In the laboratory, NaH3C3N3ClO3 (P63/mmc, 298 K) shows a unit cell of a = 7.68 Å, c = 6.37 Å, 11.6 Å³ per atom.

According to lab measurements, C8H2Cl4Na2O6Pb (C2/c, 291 K) has a unit cell of 18.1 Å³ per atom.

According to lab measurements, Tm4RhIn (F-43m) has a unit cell of a = 13.38 Å.

According to lab measurements, KIO2F2 (Pca21) has a unit cell of a = 8.38 Å, b = 5.97 Å, c = 8.41 Å, 17.5 Å³ per atom.

In the laboratory, GdSb (Fm-3m, rock salt) shows a unit cell of a = 6.21 Å.

According to lab measurements, H5C2N4Cl (P21/c, 293 K) has a unit cell of 11.1 Å³ per atom.

According to lab measurements, Nd2O3 (P321) has a unit cell of a = 3.84 Å, c = 6.01 Å, 15.3 Å³ per atom.

In the laboratory, Ca2SiO4 (P21/c) shows a unit cell of a = 5.48 Å.

In the laboratory, NbN (P-6m2) shows a unit cell of a = 2.94 Å, c = 2.79 Å, 10.4 Å³ per atom.

In the laboratory, NdRhIn2 (Cmcm, polycrystal) shows a unit cell of b = 10.13 Å.

According to lab measurements, Mn7SiO12 (I41/acd) has a unit cell of a = 9.43 Å, c = 18.7 Å.

In the laboratory, TeI (P-1) shows a unit cell of a = 8.2 Å, b = 9.95 Å, c = 8 Å.

In the laboratory, Mn2CoIn (F-43m, polycrystal) shows a unit cell of a = 6.14 Å.

In the laboratory, MnC2S2N2 (C2/m, 2 K) shows a unit cell of 18.0 Å³ per atom.

In the laboratory, Zn2SiO4 (I-42d) shows a unit cell of a = 7.01 Å, c = 6.46 Å.

In the laboratory, H4CN2O (P-421m, 81 K) shows a unit cell of a = 5.6 Å, c = 4.72 Å, 9.2 Å³ per atom.

According to lab measurements, UBC (Cmcm) has a unit cell of a = 3.59 Å, b = 11.98 Å, c = 3.35 Å.

According to lab measurements, CoH8C6N6O2 (C2/m, 293 K) has a unit cell of 11.0 Å³ per atom.

According to lab measurements, La0.9Sr0.1GaO3 (Pnma) has a unit cell of c = 5.53 Å.

In the laboratory, CdCr2Se4 (Fd-3m, cubic spinel, 300 K) shows a unit cell of a = 10.74 Å.

According to lab measurements, NaCrSnO4 (Pnma, 298 K) has a unit cell of a = 9.27 Å, b = 3.05 Å, c = 10.93 Å.

In the laboratory, Ba2CaUO6 (P21/c, powder) shows a unit cell of a = 6.16 Å, b = 6.12 Å.

According to lab measurements, Sn0.784Mg0.216O2 (P42/mnm, film) has a unit cell of a = 4.78 Å.

In the laboratory, MnPS3 (C2/m, powder) shows a unit cell of b = 10.59 Å, c = 6.8 Å.